What is the bandgap of IrTi? It has none, as it is a metal.

For LaIr5, the bandgap is zero.

For NpIr2, the bandgap is zero.

The bandgap in IrSb2 amounts to 0.98 eV.

Bismuth iridate (Bi2Ir2O7) is a metal (Eg = 0 eV).

Consider iridium disulphide (IrS2), which has a bandgap of 0.9 eV.